Reported measurements

Researchers measured TaCoSn (F-43m) and found that its unit cell is a = 5.94 Å.
Researchers measured AsIF12 (Pa-3, 200 K) and found that its unit cell is a = 9.41 Å, 14.9 Å³ per atom.
When CoH2CO3 (R-3, 295 K) is measured, the unit cell is a = 11.7 Å, c = 11.66 Å, 11.0 Å³ per atom.
When UTe2PbO8 (P21/c) is measured, the unit cell is 15.8 Å³ per atom.
When C6H4Cl (P-1, 125 K) is measured, the unit cell is 10.7 Å³ per atom.
Researchers measured Mn3Ta2O8 (I41/a, tetragonal anion-deficient fluorite-related, 100 K) and found that its unit cell is a = 11.21 Å, c = 9.77 Å.
When Ca4TbB3O10 (Cm, powder, 295 K) is measured, the unit cell is a = 8.09 Å, b = 16.03 Å, c = 3.55 Å.
When Cs5CeCu2N12O24 (Pn-3) is measured, the unit cell is a = 11 Å, 15.1 Å³ per atom.